| Compound | Band-gap energy (eV) |
|---|---|
| ZnPS3 | 3.4 |
| Cs3ZnI5 | 4.33 |
| zinc germanium dinitride (ZnGeN2) | 3.3 |
| LaZnPO | 1.5 |